According to lab measurements, Er6I7 (C2/m) has a unit cell of 32.7 Å³ per atom.
In the laboratory, C16H8S3 (P212121, 173 K) shows a unit cell of a = 3.88 Å, b = 7.59 Å, c = 41.63 Å, 11.4 Å³ per atom.
According to lab measurements, C12H24MnN6O2S4 (P21/c, 198 K) has a unit cell of a = 11.19 Å, b = 7.35 Å, c = 13.83 Å.
According to lab measurements, YbMgGa (P-62m) has a unit cell of a = 7.75 Å, c = 4.12 Å.